Measured properties

Measurements on Ba6Lu2W3O18 (R-3m) yield a unit cell of a = 5.849 Å, c = 42.565 Å, 14.50 Å³ per atom. Measurements on Co1.82Fe0.09Mn0.09Si (Pnma, doped, orthorhombic Co2Si) yield a unit cell of a = 4.923 Å. Measurements on KCrSe2 (R-3m, powder, 295 K) yield a unit cell of a = 3.806 Å, c = 22.222 Å. Measurements on BaTm2NiO5 (Immm) yield a unit cell of a = 3.751 Å, b = 5.721 Å, c = 11.246 Å, 13.41 Å³ per atom. By experiment, one obtains for K2NaRhF6 (Fm-3m, powder) a unit cell of a = 8.362 Å. By experiment, one obtains for YCrO4 (I41/amd) a unit cell of a = 7.112 Å, c = 6.251 Å, 13.17 Å³ per atom. By experiment, one obtains for Co1.2Fe1.8Si (Fm-3m, 295 K) a unit cell of a = 5.64 Å. Measurements on Cu3Se2 (P-421m) yield a unit cell of a = 6.402 Å, c = 4.279 Å, 17.54 Å³ per atom.